What is the forbidden gap of LaFe4P12? It has none, as it is a metal. LaRhSb has no forbidden gap: it is a metal. The conduction band of La3LuSe6 lies 1.26 eV above its valence band. LaIrAs has a forbidden gap of 0 eV. It is a metal.